| Crystal | E_g (eV) |
|---|---|
| BaHf0.365Zr0.635S3 | 1.89 |
| Li2ZrTeO6 | 4.06 |